composition & method & value [A] \\
\hline
Fe3Sn2 (R-3m, 295 K): Lattice constant c (hexagonal axes) of R-3m Fe3Sn2 under a hydrostatic pressure of 1 GPa at room temperature & experiment & 19.734 \\